Table 5. Band gap of some solids
Material	Eg (eV)
In3GaAs4	0.57
K7TaAs4	1.8
KSnAsS5	2.11
Cs2Cr3As3	0
NaAsS2	2.23
RhAsSb	0.4